The band gap in CuGaS1.5Se0.5 amounts to around 2.29 eV.

E_g(GaNb4Se8) = 0.12 eV.

The accepted value for the band gap of Ho3GaS6 is about 3.03 eV.

Gd4GaSbS9 exhibits a band gap of 2.41 eV.